Take the energy gap of SiB3 to be 2.0 eV.

UCu2Si2 is metallic, so its energy gap is 0 eV.

Another example is Tl4SiS4, with an energy gap of 2.2 eV.

For OsSiZr, the energy gap is zero.